Table 4. Band gap of some solids
Material	$E_g$ (eV)
Ba2As1.25Sb0.75S5	1.82
Ag₂MnSnS₄	2.0
MoWS₄	1.4
Cs₂ZnGe₃S₈	3.32
LaS0.108Se0.892F	2.23
SnS1.74Se0.26	1.92
SnS1.25Se0.75	1.71
Zr0.2Ti0.8S3	1.19
La₅Ti₂AgS₅O₇	2.2
Zr0.8Ti0.2S3	1.65